Band gap
- Ba2B5O9Cl: 6.56 eV
- lutetium dodecaboride: 0 eV